Table 2. Band gap of some solids
Material	$E_g$ (eV)
CaMnGe2O6	3.44
CaO	7.0
CaPd2As2	0
CaTe	4.1
CaLa4Ti4O15	3.79
Ca2CdP2	1.98
Ca2Pb	0.46
CaCl2	10.5
CaAu5	0
Ca3Ti2O7	3.94